Values from experiment

| compound | value [muB], measured |
|---|---|
| CrPS4 (C2/m, powder, 3 K): Ordered moment per Cr atom at 3 K in the A-type antiferromagnetic state (ferromagnetic (001) layers alternating in sign along c, moments mainly along c) | 2.8 |
| Fe (Im-3m, polycrystal, 8 K): Local magnetic moment on a substitutional Cr atom in Fe-rich bcc Fe-Cr (one value reported for a study of alloys with 1 to 15 at.% Cr), by magnetic neutron diffuse scattering at 8 K; negative means antiparallel to the Fe moments | -0.8 |